Values from experiment

| formula | unit cell, experimental |
|---|---|
| RbTaN2 (Pbca, powder, 293 K) | a = 6.063 Å, b = 12.006 Å, c = 17.02 Å |
| C4HClN (P-1, 296 K) | 12.89 Å³ per atom |